Laboratory data

In0.97004Bi0.02996 (I4/mmm, 78 K) by measurement -> unit cell c = 4.992 Å
CsGdMo2O8 (P2/c, 300 K) by measurement -> unit cell 16.25 Å³ per atom
PuFe2 (Fd-3m) by measurement -> unit cell a = 7.15 Å
MnNiSb (F-43m) by measurement -> unit cell a = 5.927 Å, 17.35 Å³ per atom
C8H12IN3 (P-1, 140 K) by measurement -> unit cell 11.36 Å³ per atom
Er7Ni2Te2 (Imm2, 110 K) by measurement -> unit cell a = 3.838 Å, b = 15.345 Å, c = 9.438 Å, 25.26 Å³ per atom
Li2TeS3 (P21/c, 293 K) by measurement -> unit cell c = 7.907 Å
AgCN6H3 (C2/c, 233 K) by measurement -> unit cell 10.99 Å³ per atom
PrCrO3 (Pnma, powder, orthorhombic perovskite, Pbnm setting, 10 K) by measurement -> unit cell a = 5.444 Å, b = 5.476 Å, c = 7.7 Å
Pr2Fe2Se2O3 (I4/mmm, powder, 295 K) by measurement -> unit cell c = 18.448 Å
H4C3O2 (Ibam, 125 K) by measurement -> unit cell a = 9.952 Å, b = 11.767 Å, c = 6.206 Å, 10.09 Å³ per atom
Al2Hg3Cl8 (P21/c) by measurement -> unit cell 28.89 Å³ per atom